YHg3 is a metallic conductor, and has no band gap. Consider Hg2GeTe4, which has a band gap of 0.4 eV. Ag6HgSiSe6 has a band gap of 1.0 eV. KHgSb is a narrow-gap material with a band gap of 0.2 eV. Take the band gap of CdHgC4(SN)4 to be 3.27 eV. The conduction band of Cs2HgSn3Se8 lies 1.96 eV above its valence band.